Table 9. Band gap of some solids
Material	Eg (eV)
NiNb3S6	0
GeS0.46Se0.54	1.36
OsS2	2.0
Sr2ScO3CuS	3.17
BeS	5.5
La2S3	2.8